Some typical values of the band gap are 0 eV for Zr₅Sn₃ and 1.44 eV for RbCuZrS₃.